For CePd2Si2, the energy gap is zero. Osmium disilicide exhibits an energy gap of 1.4 eV. SrSi2O2N2 has a wider energy gap (5.88 eV) than FeSi4P4 (1.18 eV). Take the energy gap of bismuth silicon oxide (Bi12SiO20) to be 3.25 eV. Elemental silicon (Si) (E_g = 1.12 eV) is a semiconductor.